| Compound | Band gap (eV) |
|---|---|
| BaPS3 | 4.3 |
| BaHgSnSe4 | 1.98 |
| Ba2GdInSe5 | 2.24 |
| barium aluminum oxide | 5.8 |
| BaSn5 | 0 |
| Ba3SiSe5 | 2.58 |